The band gap is 1.2 eV for Sb2Se3, 0 eV for LiMo6Se8, 1.26 eV for Eu4O4Se3 and 1.26 eV for Cu2GeS1.2Se1.8.